Take the bandgap of In2O3(ZnO)3 to be around 2.6 eV.

Zinc antimonate (ZnSb2O6) is characterized by a bandgap of approximately 3.38 eV.

The valence and conduction bands of Cs2ZnGe3Se8 are separated by around 2.31 eV.

BaZn(TeO3)Cl2 has a wider bandgap (4.48 eV) than Zn0.1Cd0.9Te0.1S0.9 (2.16 eV).

For Cu2.10Zn1.02Ge0.77Si0.20Se4, the bandgap is around 1.41 eV.

Cu1.97Zn0.98Ge0.09Si0.93Se4 is a semiconductor whose bandgap is approximately 2.04 eV.

Zn3GaInS6's bandgap is about 3.26 eV.

Zn0.24Ga0.76N0.76O0.24 has a 2.78 eV bandgap.

Zn0.95Mg0.05O's bandgap is 3.26 eV.